The band gap of YCo₂ is 0 eV, as it is metallic.

The band gap of Y is 0 eV, as it is metallic.